Laboratory data

compound & method & field gradient asymmetry \\
\hline
BaSO4 (Pnma, by solid-state NMR, for S) & experiment & 0.68 \\